Values from experiment

Measurements on Ca0.96Na0.02Mg0.93Fe0.03Cr0.02Si2O6 (C2/c, 298 K) yield an elastic constant C35 of 39.7 GPa.